| composition | value [ppm], measured |
|---|---|
| Cr3Te4 (C2/m, powder): Relative volume change on warming from 50 to 80 K, from the low-temperature state with an antiferromagnetic component (called canted) to the ferromagnetic state; positive means the ferromagnetic state is larger; ordinary thermal expansion is not subtracted | 3000 |
| Fe (Im-3m): Tetragonal magnetostriction constant lambda100 of bcc Fe with 11.3 at.% Be, about six times that of pure Fe (positive: elongation along the magnetization) | 110 |